SiH0.8O0.1Cl0.1 is characterized by an energy gap of 2.53 eV.

Take the energy gap of Ho4O4Se3 to be 1.34 eV.